## Mn2.66Rh5B2 (P4/mbm, 295 K)
Measured results
unit cell: a = 9.219 Å, c = 2.878 Å

## C4H9O3N (P212121, 100 K)
Measured results
unit cell: a = 6.388 Å, b = 8.213 Å, c = 10.721 Å, 8.27 Å³ per atom

## Ba0.95Sr0.05MnO3 (P63mc)
Measured results
unit cell: a = 5.695 Å, c = 4.819 Å

## SiO2 (P3121, 298 K)
Measured results
unit cell: a = 4.914 Å, c = 5.405 Å

## DyAl2Si2 (P-3m1, powder)
Measured results
unit cell: a = 4.185 Å, c = 6.569 Å

## W0.99Ta0.01Se2 (P63/mmc, doped, 2H)
Measured results
unit cell: a = 3.291 Å, c = 12.96 Å

## NiSnF6 (R-3)
Measured results
unit cell: a = 5.152 Å, c = 13.763 Å, 13.18 Å³ per atom

## KSrPS4 (Pnma, 220 K)
Measured results
unit cell: a = 16.821 Å, b = 6.627 Å, c = 6.559 Å, 26.11 Å³ per atom

## SiS2 (Ibam)
Measured results
unit cell: b = 9.545 Å

## RbLiBr2 (Cmcm)
Measured results
unit cell: a = 4.364 Å, b = 15.12 Å, c = 7.654 Å

## Mn3IrSi (P213, powder, 300 K)
Measured results
unit cell: a = 6.504 Å

## SmMg2Bi2 (P-3m1, 200 K)
Measured results
unit cell: a = 4.774 Å, c = 7.849 Å